AgIn0.95Sn0.05O2
Band gap: 2.05 eV

Cu0.55Ag0.4InTe2
Band gap: 0.89 eV

TaAgSe2O7
Band gap: 3.55 eV

Ag2Mo3Te3O16
Band gap: 2.85 eV